Reported measurements

| composition | unit cell, measured |
|---|---|
| CaAg0.52Zn0.48 (Pnma) | a = 23.455 Å, b = 4.544 Å, c = 6.099 Å |